What is the band gap of YMg₂Cu₉? It has none, as it is a metal. The valence and conduction bands of Cu2.05Mn0.98Sn0.99Se4 are separated by 1.21 eV.